Nd2Se3 has a 1.6 eV bandgap. NdCuTeO is a semiconductor whose bandgap is about 2.26 eV. Take the bandgap of Li2Nd2Ti3O10 to be around 3.65 eV. Consider Lu0.5Nd0.5VO4, which has a bandgap of 3.65 eV. NdS has no bandgap: it is a metal. CsNdTa2O7 exhibits a bandgap of around 4.4 eV. HoNbO4 has a wider bandgap (4.93 eV) than CsNdNb2O7 (3.64 eV). Consider NiNb2O6, which has a bandgap of 2.2 eV. It takes around 3.7 eV to lift an electron across the bandgap of Cs2Nb4O11.